| Compound | Band gap (eV) |
|---|---|
| Cu2PbGeS4 | 1.55 |
| Tl4PbSe3 | 0.34 |
| Pb0.85Sn0.15Te | 0.11 |
| SrPbO3 | 1.76 |